Table 4. Band gap of some solids
Material	E_g (eV)
Tl2Sn(AsS3)2	1.68
Ga2SnTa5	0